Another example is LiLaSiS4, with a band gap of 3.71 eV.

C10H4N4S4's band gap is 2.61 eV.

For C14H8S2, E_g = 3.25 eV.

The band gap in Cu2BaSnSeS3 amounts to about 1.8 eV.